Bandgap
- Mg2Ge0.4Si0.6: 0.75 eV
- Tl₂Ge₂Se₅: 2.0 eV
- GeS₂: 3.4 eV
- Zn₂GeO₄: 4.68 eV